For Hg₂Cl₂, Eg = 3.5 eV. Eg(Cs₂BiAgCl₆) = 2.77 eV. Tin(II) chloride (SnCl₂)'s band gap is 3.9 eV. With a band gap of around 7.0 eV, lanthanum(III) chloride (LaCl₃) is an insulator. Cadmium chloride (CdCl₂) is known to have a band gap of 6.4 eV. With a band gap of about 0.85 eV, gadolinium sesquichloride is a semiconductor. How wide is the band gap in dysprosium oxychloride (DyOCl)? It's 5.72 eV. Another example is table salt, with a band gap of around 8.7 eV. With a band gap of approximately 2.71 eV, CsSnCl2.7Br0.3 is a semiconductor. Potassium lead chloride (KPb₂Cl₅) is known to have a band gap of 4.79 eV.